Some typical values of the band gap are 3.8 eV for C8H6Cl2N2 and 2.2 eV for CsTaN2.